Reported measurements

compound, source, value [muB per Fe]
"Ca(FeSb3)4 (Im-3, powder, 2 K): Magnetization per Fe atom induced in nearly ferromagnetic CaFe4Sb12 by a 5 T field at 2 K; it rises almost linearly with field, so it is neither a saturation nor a spontaneous ordered moment", experimental, 0.08
"Fe3GeTe2 (P63/mmc, 2 K): Spin moment per Fe atom (site average, the value itself and not a change) in Fe3-δGeTe2 with δ = 0.22 Fe vacancies per formula unit, at 2 K and 6 T", experimental, 0.97